composition, source, unit cell
YSe (Fm-3m), experimental, "a = 5.75 Å, 23.76 Å³ per atom"
"C11H7N5 (Cc, 180 K)", experimental, 10.52 Å³ per atom
ReI3 (P21/m), experimental, 35.92 Å³ per atom
"H7C5Br3N2 (P21/c, 150 K)", experimental, 12.98 Å³ per atom
TiCoO3 (R-3), experimental, "a = 5.052 Å, c = 13.939 Å, 10.27 Å³ per atom"
"Na3GaP2O8 (P-1, 293 K)", experimental, 12.20 Å³ per atom
Tl2S (R3), experimental, "a = 12.12 Å, c = 18.175 Å"
"YMnO3 (Pnma, film, 24 nm, (001) face)", experimental, c = 5.257 Å
"Rb3UC4O16 (P-1, 100 K)", experimental, 16.12 Å³ per atom
"Co2P (P-62m, powder)", experimental, "a = 5.722 Å, c = 3.476 Å"
Na4Si23 (Pm-3n), experimental, "a = 10.198 Å, 19.64 Å³ per atom"
Pr3SiSe2N3 (R-3), experimental, "a = 18.924 Å, c = 10.373 Å, 19.86 Å³ per atom"
"BPb7Br3O7 (C2/c, 293 K)", experimental, 21.17 Å³ per atom
"Cr2GaC (P63/mmc, powder)", experimental, "a = 2.884 Å, c = 12.605 Å"
La0.5Sr0.4Ca0.1FeO3 (R-3c), experimental, "a = 5.498 Å, c = 13.435 Å"
"BaTi2O5 (C2, 293 K)", experimental, 12.70 Å³ per atom
ZrTl2S3 (P21/m), experimental, "a = 7.916 Å, b = 3.765 Å, c = 10.275 Å"
AgPS3 (C2/m), experimental, "a = 11.21 Å, b = 6.998 Å"
"C3H7O6N5 (P-1, 150 K)", experimental, 9.56 Å³ per atom
YbInRh (Pnma), experimental, "a = 6.929 Å, b = 4.141 Å, c = 8.49 Å, 20.30 Å³ per atom"
"GdAlSi (I41md, powder, LaPtSi-type body-centred tetragonal, 300 K)", experimental, "a = 4.126 Å, c = 14.428 Å"
"C16H8Br2N2O2 (P21/c, 298 K)", experimental, "a = 13.794 Å, b = 4.462 Å, c = 11.963 Å"
"CaMn3V4O12 (Im-3, powder)", experimental, a = 7.408 Å
Cu3As (I-43d), experimental, "a = 9.619 Å, 13.91 Å³ per atom"